YPd3 has a band gap of 0 eV. It is a metal. Y4Si3S12 is a semiconductor. Its band gap is about 2.5 eV. Y2PdGe3 has no band gap: it is a metal. For yttrium(III) sulfide (Y2S3), the band gap is 2.58 eV. The band gap of YOs4P12 is 0 eV, as it is metallic. Y2Rh3Sn5 is a metal, with no band gap. Y3Os8B6 has no band gap: it is a metal. The band gap of Y4Ti(SeO)4 is 0.32 eV. For MgY2S4, the band gap is approximately 2.38 eV. Y2Ni7 is metallic, so its band gap is 0 eV.